La0.92Bi1.08S3 is a semiconductor with a gap of 0.98 eV. LaYbS3 is a semiconductor. Its gap is around 1.6 eV. Lanthanum orthovanadate possesses a gap of 3.5 eV. LaCu2Si2 has no gap: it is a metal.